Some typical values of the energy gap are 1.08 eV for Tl2Sn(AsSe3)2, 2.18 eV for Li2BaSnSe4, 2.0 eV for SiSn2S4, 2.38 eV for Ba2SnS5, 3.87 eV for Cs2SnCl5.6Br0.4, 2.4 eV for K2Hg3Sn2S8, 1.55 eV for Sn2SbS1.5Se0.5I3, 0 eV for Ca3Co4Sn13, 0.64 eV for SnSe0.7Te0.3 and 3.77 eV for Cs2SnCl4.25Br1.75.